LuGa3
Gap: 0 eV

Ga2Se3 (sphalerite)
Gap: 1.98 eV